Bandgap
- TlPb₂Br₃I₂: 2.53 eV
- TlFeTe₂: 0.42 eV
- TlInGe₂Se₆: 2.38 eV
- AgTlS₂: 1.1 eV
- thallium (Tl): 0 eV
- TlMg: 0 eV
- LaTl₃: 0 eV
- thallium gallium sulfide (TlGaS₂): 2.45 eV
- Tl₂GeTe₅: 0.17 eV
- thallium tetrathiophosphate (Tl₃PS₄): 2.2 eV